CeSi is a metal, with no band gap.

CeCoGe2 has no band gap: it is a metal.

CeSb2 is a metallic conductor, and has no band gap.

Ce3Sn is a metallic conductor, and has no band gap.

CeAl3Ni2 is metallic, so its band gap is 0 eV.

Ce2O3 ($E_g$ = 2.4 eV) is a semiconductor.